Table 2. Band-gap energy of some solids
Material	E_g (eV)
BaZnBO₃F	5.56
ThSeO	1.65
KClO₃	8.0
CdTeO₃	3.9
Y₂O₂Bi	0
Bi₁₂O₁₅Cl₆	2.54